Energy gap
- Pb0.6Ge0.4Se: 0.4 eV
- Ag8SiSe6: 0.97 eV
- LiH3(SeO3)2: 4.9 eV
- Cu3SbSe4: 0.31 eV
- ZnSc2S2.8Se1.2: 1.83 eV
- Pb0.83Sn0.17Se: 0.11 eV